Lu0.5Nd0.5VO4 is characterized by a band gap of 3.65 eV. E_g(NdFeO3) = 2.06 eV.